Values from experiment

By experiment, one obtains for BiI3 (R-3, in the basal plane) a static permittivity of 54.

Measurements on Pb0.848Sn0.152Te (Fm-3m, 1.6 K) yield a static permittivity of 4610.

Measurements on SrLi2Ta2O7 (Cmcm, powder) yield a static permittivity of 24.2.

Measurements on AsI3 (R-3, along c) yield a static permittivity of 4.7.

Measurements on Ca3TaGa1.5Al1.5Si2O14 (P321, along c, 296 K) yield a static permittivity of 18.11.

Measurements on Ba5Ta3NbO15 (P-3m1) yield a static permittivity of 31.7.

By experiment, one obtains for Y2SiO5 (C2/c, monoclinic, along b, 296 K) a static permittivity of 10.39.

By experiment, one obtains for Ca3MgO4 (Fm-3m, 15 nm) a static permittivity of 10.

By experiment, one obtains for La1.2Y0.8O3 (P-3m1, hexagonal) a static permittivity of 26.

By experiment, one obtains for LiNbZnO4 (P4122, powder) a static permittivity of 14.6.

Measurements on Ba2LaNbO6 (C2/m) yield a static permittivity of 45.

Measurements on CoTeMoO6 (P21212, polycrystal) yield a static permittivity of 10.07.

By experiment, one obtains for Y2MnCoO6 (P21/c, polycrystal, 5 K) a static permittivity of 13.

Measurements on MnMoO4 (C2/m, polycrystal, 97% dense) yield a static permittivity of 9.32.

By experiment, one obtains for Sr1.85Ca0.15TiO4 (I4/mmm) a static permittivity of 39.3.

By experiment, one obtains for SrFCl (P4/nmm, in the basal plane) a static permittivity of 8.2.

By experiment, one obtains for BaMoO4 (I41/a, polycrystal) a static permittivity of 8.6.

Measurements on BeO (P63mc, a mean over directions, by the two-terminal method) yield a static permittivity of 7.16.

By experiment, one obtains for YbCrO3 (Pnma, polycrystal) a static permittivity of 19.6.

By experiment, one obtains for KMgF3 (Pm-3m) a static permittivity of 5.39.

Measurements on MgTiO3 (R-3) yield a static permittivity of 18.2.

Measurements on LiTaO3 (R3c, in the basal plane, 296 K) yield a static permittivity of 41.7.

By experiment, one obtains for Mg0.35Zn0.65O (P63mc, along c) a static permittivity of 9.5.

Measurements on SiO2 (P3221, in the basal plane, at 1 kHz, at 300 K, by the method of substitution, on a single crystal) yield a static permittivity of 4.52.

By experiment, one obtains for KCl (Fm-3m) a static permittivity of 4.84.

By experiment, one obtains for CaMg(SiO3)2 (C2/c, along c) a static permittivity of 7.29.

By experiment, one obtains for Bi0.6Y0.4VO4 (I41/amd) a static permittivity of 30.9.

Measurements on Mg2V2O7 (P-1, polycrystal) yield a static permittivity of 10.5.

By experiment, one obtains for Mg0.96Cu0.04Al2O4 (Fd-3m, cubic spinel) a static permittivity of 8.28.

Measurements on PbTi0.6Hf0.4O3 (P4mm, 90% dense, 298 K) yield a static permittivity of 439.

By experiment, one obtains for NbBiO4 (Pnna, with 0.75 wt% of V₂O₅ added, by microwave dielectric measurement, on a polycrystal over 94% dense) a static permittivity of 42.

By experiment, one obtains for TlBr (Pm-3m, 298 K) a static permittivity of 30.